For YbV₂BiO₈, the band gap is around 2.6 eV. TlV₆S₈ has a band gap of 0 eV. It is a metal.